NH4H2PO4 has a band gap of about 6.8 eV. How wide is the band gap in LiBO2? It's 7.56 eV.